What is the band gap of LaRhSn? It has none, as it is a metal.

The valence and conduction bands of LaMg0.6667Ta0.3333O3 are separated by approximately 4.6 eV.

La0.92Bi1.08S3 is known to have a band gap of 0.98 eV.

GaLa3 is metallic, so its band gap is 0 eV.

What is the band gap of LaFe4Sb12? It has none, as it is a metal.

Rh3La7 is a metal ($E_g$ = 0 eV).

LaBe13 is a metal, with no band gap.

Lanthanum diantimonide (LaSb2) has a band gap of 0 eV. It is a metal.

The band gap in La2SnSe5 amounts to approximately 1.65 eV.

LaCoAsO is a metal, with no band gap.